Take the band gap of La₂O₂SO₄ to be around 5.3 eV. La₃Se₄Cl's band gap is around 1.75 eV. The band gap of LaNi₂ is 0 eV, as it is metallic. LaCu₅ is metallic, so its band gap is 0 eV. LaNi is a metallic conductor, and has no band gap. Take the band gap of CuLa₃GeS₇ to be 2.57 eV.